It takes 4.0 eV to lift an electron across the band gap of Ta₂O₅.

The conduction band of LiNb0.94Ta0.06O3 lies about 3.87 eV above its valence band.